| formula | unit cell, experimental |
|---|---|
| NdPtSn (P-62m, powder) | a = 7.535 Å, c = 4.106 Å |
| CuBi0.93Pb0.07TeO (P4/nmm) | a = 4.04 Å, c = 9.601 Å |
| C10H23NOZn (P-1, 100 K) | 8.55 Å³ per atom |
| Mg3Si4H2O12 (P-1) | 10.12 Å³ per atom |